Experimental results

- GaP (F-43m): Ionisation energy of the shallow acceptor formed by dilute Be on a Ga site in GaP, measured upward from the valence-band maximum: value (measured) 0.0566 eV
- GaN (P63mc, 18 K): Height above the valence band maximum of the (-/0) acceptor level of dilute Ca on the Ga site in GaN, from photoluminescence (uncertainty 0.02 eV): value (measured) 0.5 eV
- KCl (Fm-3m): Migration enthalpy (barrier for one jump) of the K vacancy in KCl, from a fit without long-range Coulomb interactions between defects: value (measured) 0.79 eV
- GaCuSe2 (I-42d, film, 14 K): Lowest (A) band-gap transition energy at 14 K of CuGaSe2 under biaxial tension in the (001) plane, grown coherently on GaAs (in-plane a = 5.653 A against 5.61 A in bulk at room temperature, about +0.8% strain). This is the gap of the strained layer itself, not a shift: value (measured) 1.705 eV